Some typical values of the band gap are 4.0 eV for CuB2O4, 4.36 eV for ZnTa2O6, 0.88 eV for NbO2, 3.61 eV for ScV0.4P0.6O4, 4.73 eV for EuNbO4 and 3.46 eV for ScV0.5P0.5O4.